The valence and conduction bands of NaInSnS4 are separated by 2.4 eV.

La3Rh4Sn13 is a metal, with no bandgap.

Cadmium tin diphosphide has a 1.17 eV bandgap.

For Ag8SnSe6, E_g = 0.82 eV.

Cu2MgSn3S8 is a semiconductor whose bandgap is 1.65 eV.

C16H22Cl6F2N2Sn is a wide-gap material. Its bandgap is 4.24 eV.